Measured properties

compound, source, resistivity [μΩ cm]
"Li2ZnSi (P63/mmc, 300 K)", measured, 118
"Ce(NiGe)2 (I4/mmm, in the basal plane, 295 K)", measured, 75